Rb₇NbAs₄ is a semiconductor. Its forbidden gap is around 1.8 eV. Another example is DyNbO₄, with a forbidden gap of about 4.93 eV.